Reported measurements

| composition | value [cm-1/GPa], experimental |
|---|---|
| Sb2S3 (Pnma, powder, 295 K): Linear coefficient, at zero pressure, of the 37.5 cm-1 Raman mode's frequency (tentatively B2g) under hydrostatic pressure (not uniaxial stress); positive means stiffening on compression | 1.92 |
| GdCrO3 (Pnma, polycrystal): pressure coefficient of the Ag(4) octahedral rotation Raman mode | 1.93 |
| C10H8 (P21/c, 295 K): Pressure coefficient dν/dP of the intramolecular Raman mode at 759.7 cm-1 (ambient); positive = stiffens under hydrostatic pressure | 4 |
| C2H6O6 (P21/c, powder): Pressure slope dν/dP of the Raman C-C stretching mode at 846 cm-1 in α-oxalic acid dihydrate, from ambient pressure to 2 GPa (phase I); positive means stiffening under compression | 1.14 |
| GaCuO2 (R-3m, 3-layer polytype): Pressure coefficient dω/dP of the Raman-active A1g mode (729 cm-1 at ambient pressure) of delafossite CuGaO2; positive means the mode stiffens under compression | 4.64 |
| Cd(GaS2)2 (I-4): Zero-pressure slope dω/dP of the highest B(TO) Raman mode (363 cm-1, the highest non-LO zone-centre phonon) under hydrostatic pressure (positive: frequency rises on compression) | 5.3 |
| BaMoO4 (I41/a, powder): Pressure coefficient dω/dP of the ν3 (Eg) MoO4 stretching Raman mode at 792 cm-1 in scheelite BaMoO4, under hydrostatic pressure up to about 6 GPa; positive means it stiffens on compression | 4.25 |
| CuBiSeO (P4/nmm, powder): Pressure coefficient of the frequency of the upper A1g Raman mode of BiCuSeO (M4, 176.0 cm-1 at ambient pressure); positive means the mode stiffens under compression | 1.35 |
| NaFe2As2 (I4/mmm, tetragonal ThCr2Si2-type, 300 K): Eg (As-Fe xy), T phase | 5.3 |
| ZnO (P63mc, wurtzite, 300 K): E1(LO), linear coefficient up to 5.5 GPa | 4.55 |
| InN (P63mc, 295 K): Linear hydrostatic pressure coefficient of the E2(low) phonon frequency (88 cm-1 at zero pressure) of wurtzite InN (negative: softens under compression) | -0.35 |
| C10H8 (P21/c, 295 K): Pressure coefficient dν/dP of the intramolecular Raman mode at 1165.0 cm-1 (ambient); positive = stiffens under hydrostatic pressure | 3.9 |